formula & method & unit cell \\
\hline
BiSBr0.95Cl0.05 (Pnma) & experiment & a = 8.14 Å, b = 4.06 Å, c = 9.85 Å \\